CoSbS ($E_g$ = 0.69 eV) is a semiconductor.

KCo₂As₂ is a metal ($E_g$ = 0 eV).

CoGeTe and Co₂O₃ have band gaps of 0.6 and 1.8 eV, respectively.

Ce₂CoIn₈ is a metal ($E_g$ = 0 eV).

What is the band gap of CeCoGe₃? It has none, as it is a metal.